With a band gap of approximately 3.3 eV, Ba2ZrTiO6 is a wide-gap material.

How wide is the band gap in ZrSSe? It's 1.46 eV.

The band gap of Pb3Zr5 is 0 eV, as it is metallic.

For ZrRuSi, the band gap is zero.

Consider BaHf0.45Zr0.55S3, which has a band gap of around 1.88 eV.

RhZr2 has no band gap: it is a metal.

Zirconium disilicide is a metal, with no band gap.

The valence and conduction bands of ZrGeTe4 are separated by 0.5 eV.

How wide is the band gap in zirconium pentatelluride? It's 0.07 eV.

Consider zirconium disulphide, which has a band gap of 1.68 eV.